Table 5. Forbidden gap of some solids
Material	$E_g$ (eV)
Fe5SiB2	0
Ga0.4In1.6Se3	2.04